YbAs has a band gap of 0 eV. It is a metal.

The conduction band of YbAlO₃ lies 5.0 eV above its valence band.

Take the band gap of Cu₃YS₃ to be about 1.78 eV.

Another example is LiYF₄, with a band gap of about 10.3 eV.